Zr0.8Ti0.2S3
Bandgap: 1.65 eV

YTiO3
Bandgap: 1.0 eV

Li2La2Ti3O10
Bandgap: 3.64 eV

Rb1.56Ni0.78Ti7.22O16
Bandgap: 2.45 eV

Gd2Ti2O7
Bandgap: 3.5 eV

Gd4Ti(SeO)4
Bandgap: 0.38 eV